OsW2 is a metal, with no gap. Li4WO5 has a 4.0 eV gap.